With a band gap of approximately 8.3 eV, barium fluoride bromide is an insulator.

Consider Cs2Sn0.5Ti0.5Br6, which has a band gap of around 1.82 eV.

The band gap is 2.9 eV in cesium europium bromide (CsEuBr3), against 1.82 eV in potassium tetrabromopalladate (K2PdBr4).

For C16H24Br2Cl2CuN2, $E_g$ = 2.09 eV.

Ditellurium bromide's band gap is about 0.6 eV.

The conduction band of cesium bismuth bromide (Cs3Bi2Br9) lies about 2.54 eV above its valence band.

The valence and conduction bands of sodium bromate are separated by 4.85 eV.

Another example is tin dibromide, with a band gap of about 3.4 eV.

Cs2NaLa0.995Ce0.005Br6 has a 5.95 eV band gap.